Table 8. Band-gap energy of some solids
Material	E_g (eV)
bismuth iridate	0
Bi2MoO6	2.7
BiCu	0
Bi0.5Na0.5TiO3	3.3
PtBiTe	0
LaBiFe2O6	2.17